Bandgap
- Cu6Si6O24H12: 3.8 eV
- C22H14 (P-1): 1.78 eV
- SiH0.8O0.1Cl0.1: 2.53 eV
- C18H42Bi2I9N3: 2.02 eV